What is the bandgap of RbVO₃? It is 3.1 eV.

The bandgap of HfV₂Ga₄ is 0 eV, as it is metallic.

Al₁₀V has a bandgap of 0 eV. It is a metal.

Take the bandgap of Sr₄V₂(Se₂O₇)₃ to be 2.66 eV.